{"formula": "Mo2C (Pbcn, by resistivity, on a polycrystal)", "source": "measured", "superconducting temperature [K]": 2.7}